Band gap
- Cs₃Sb₂I₉: 2.04 eV
- Cs: 0 eV
- CsEuCl₃: 2.91 eV
- CsGdZnS₃: 3.7 eV